| Compound | Band gap (eV) |
|---|---|
| NH4H2PO4 | 6.8 |
| lutetium dihydride (LuH2) | 0 |
| NaHfCuSe3 | 1.3 |
| HfOs2 | 0 |
| CsHfCuSe3 | 1.2 |
| HfSiS | 0 |